Bandgap
- Cu1.92Zn0.98Ge0.18Si0.85Se4: 1.95 eV
- CuInS2: 1.53 eV